Measured properties

PbTe (Fm-3m, 80 K): Fraction of trace Sb atoms that sit on Te sites rather than Pb sites in Pb-rich n-type PbTe, taken as the share of the Mossbauer spectral area (0.79 +/- 0.02; the other 0.21 is on Pb sites; Sb at most 1e17 cm-3) by measurement -> value 0.79 fraction of Sb atoms